| Material | E_g (eV) |
|---|---|
| CuBiSCl2 | 1.44 |
| Li2BaSnS4 | 3.07 |
| Cu2Tl2SnS4 | 1.4 |
| NdSF | 2.6 |